For zinc carbodiimide (ZnCN₂), Eg = 4.32 eV.

Take the bandgap of Ga0.999Eu0.001N to be 3.39 eV.

C₁₄H₁₄N₂O₂ and lithium magnesium nitride (LiMgN) have bandgaps of 2.5 and 3.3 eV, respectively.